LaBiFe2O6 has a wider bandgap (2.17 eV) than iron(III) niobate (FeNbO4) (2.05 eV).

How wide is the bandgap in FeNiSb6? It's 0.16 eV.

With a bandgap of 0.23 eV, AgFeSe2 is a narrow-gap material.

Take the bandgap of iron disilicide to be 0.85 eV.

It takes 1.54 eV to lift an electron across the bandgap of iron silicon sulfide (Fe2SiS4).